Table 1. Band gap of some solids
Material	$E_g$ (eV)
Cu2MnAl	0
Ar	14.2
In3GaAs4	0.57
Ga0.6In0.4As	0.9
LaOs4As12	0
Pb2As2S5	1.64